E_g(Ba0.75Sr1.25ZnWO6) = 3.58 eV.

The valence and conduction bands of CuWO4 are separated by approximately 2.3 eV.

LaCrO3 exhibits a gap of about 3.21 eV.

What is the gap of SnB2O3F2? It is 5.1 eV.

Zn4B6O13 is an insulator with a gap of about 5.8 eV.

RbNdTa2O7 (E_g = 4.54 eV) is a wide-gap material.